Reported measurements

## Fe (Im-3m): Pressure at which bcc and hcp iron are estimated to be in equilibrium (equal Gibbs energy), taken as the mean of the measured onset pressures of bcc to hcp on loading and hcp to bcc on unloading (±0.8 GPa); hcp is the stable phase above it
Experimental results
value: 10.7 GPa

## GaSb (F-43m): Third-order elastic constant C112 of GaSb: change of the stiffness C11 per unit Lagrangian strain along a perpendicular cube axis (tensile positive; negative means tension softens it). It is one of the cubic terms of the strain energy under a [110] uniaxial stress, not the whole [110] response. Uncertainty 2 GPa
Experimental results
value: -308 GPa

## ZrTiO4 (Pbcn, ceramic, columbite-type to baddeleyite-type, 300 K): onset on compression, Pbcn to P21/c
Experimental results
value: 10.7 GPa

## YSe (Fm-3m, powder): Zero-pressure bulk modulus B0 = -V dP/dV of rock-salt YSe, from the shrinking of the cell volume between 0 and 23 GPa (Birch-Murnaghan fit with B0' fixed at 4.0; uncertainty 2 GPa)
Experimental results
value: 82 GPa

## Zn(GaSe2)2 (I-4): Approximate pressure at which the direct band gap of defect-chalcopyrite ZnGa2Se4 is greatest under hydrostatic compression (not shear): the gap widens up to this pressure and narrows above it
Experimental results
value: 10 GPa

## Fe (Im-3m, 300 K): Elastic constant C13 of iron after the change from bcc to hcp (epsilon), under 33 GPa of pressure at 300 K; the value for the hcp phase itself, not a difference
Experimental results
value: 171 GPa

## AlH3 (R-3c): Approximate pressure up to which the rhombohedral alpha phase of AlH3 persists on compression before changing structure
Experimental results
value: 60 GPa

## Bi (R-3m): Pressure at which Bi turns bcc (Bi-V) on static compression of a foil in argon; the transition is from the intermediate host-guest phase Bi-III, not directly from R-3m
Experimental results
value: 7.74 GPa